The energy gap in cerium scandate amounts to 2.91 eV.

Ce₃Sn has an energy gap of 0 eV. It is a metal.

The energy gap of CeRhSn₂ is 0 eV, as it is metallic.

Ce₃Br(SiS₄)₂ is a semiconductor. Its energy gap is approximately 2.82 eV.

CePtSi₂ has an energy gap of 0 eV. It is a metal.

The energy gap of cadmium tin arsenide is approximately 0.26 eV.

The energy gap of CdSc₂S₄ (2.3 eV) is narrower than that of cadmium dibromide (CdBr₂) (4.5 eV).

For cadmium metastannate (CdSnO₃), $E_g$ = 3.0 eV.

For Cd₂P₃Cl, the energy gap is about 1.87 eV.